LaFS0.51Se0.49 ($E_g$ = 2.35 eV) is a semiconductor.

Another example is Sr₂TiO₃F₂, with a band gap of around 3.36 eV.

Take the band gap of gallium(III) fluoride (GaF₃) to be 9.8 eV.

KCa₂Fe₄As₄F₂ has a band gap of 0 eV. It is a metal.